Ca0.999Eu0.001MgSi2O6's bandgap is 7.9 eV. The accepted value for the bandgap of EuErCuS₃ is 1.93 eV. RbEuAsS₃'s bandgap is 2.0 eV. The bandgap of EuAuAs is 0 eV, as it is metallic.